It takes 2.04 eV to lift an electron across the bandgap of KBiO3.

Consider BiGaTeO6, which has a bandgap of 3.49 eV.

The bandgap in BiTeI amounts to 0.38 eV.

LaOBiS2 possesses a bandgap of 1.0 eV.

With a bandgap of 2.11 eV, Cs3(Sb0.43Bi0.57)2Br9 is a semiconductor.

Bi2Te3 ($E_g$ = 0.15 eV) is a narrow-gap material.